Experimental results

GaAgS2 (I-42d, 4.2 K): Zero-field splitting (magnitude, ±0.5 GHz) between the ms = ±1 and ms = ±2 spin levels of a dilute Cr2+ ion (spin 2) in AgGaS2 at 4.2 K, the lower of two lines (the other is at 207.6 GHz), for the tetragonal centre that the authors assign to Cr on the Ag site with no charge compensator nearby; crystal grown from a melt with 0.01 Cr per formula unit | measured | value 206.8 GHz